The energy gap is 1.0 eV for Ca₂CdAs₂, 1.58 eV for CaCd₂P₂, 0 eV for CaPt₃P, 0.26 eV for calcium magnesium silicide, 3.46 eV for calcium bismuth niobate (CaBi₂Nb₂O₉), 1.9 eV for CaZn₂N₂, 0 eV for Ca₃Rh₄Sn₁₃, 10.5 eV for calcium dichloride, 5.5 eV for Ca₂Ge₇O₁₆ and 3.7 eV for ZnCaOS.